GaAs0.5Sb0.5
Bandgap: 0.81 eV

Ba2As1.25Sb0.75S5
Bandgap: 1.82 eV

Mn(SbO2)2
Bandgap: 2.65 eV

Na3Sb
Bandgap: 1.1 eV

Sr(SbO3)2
Bandgap: 5.0 eV

Al0.4Ga0.6Sb
Bandgap: 1.16 eV

MnSb2Se4
Bandgap: 0.31 eV

TlSbP2Se6
Bandgap: 1.68 eV

NaSbSe2
Bandgap: 1.3 eV

Sr3.00N0.92O0.060Sb1.00
Bandgap: 1.15 eV